How wide is the band gap in tellurium? It's approximately 0.33 eV. For Zn₂Te₃O₈, the band gap is about 3.75 eV.